The band gap is 5.3 eV for InBO3, 1.05 eV for CuCd2InSe4, 2.29 eV for ZnIn2S4 (hexagonal) and 0 eV for CePd2In.